How wide is the band gap in ferric oxychloride (FeOCl)? It's about 1.9 eV. Europium monoxide is a semiconductor. Its band gap is about 1.12 eV. $E_g$(trinickel bis(orthophosphate) (Ni3(PO4)2)) = 4.74 eV. Going from ferrous niobate (FeNb2O6) to scandium(III) phosphate, the band gap rises from 2.08 eV to 7.2 eV. Co0.6Zn0.4Fe2O4 is known to have a band gap of approximately 1.32 eV. La2CoIrO6 is a narrow-gap material with a band gap of approximately 0.26 eV. C4H10N2O4 has a band gap of 5.1 eV. SrTa2O6 (orthorhombic) is a wide-gap material with a band gap of 4.4 eV. For yttrium manganite, the band gap is approximately 1.28 eV.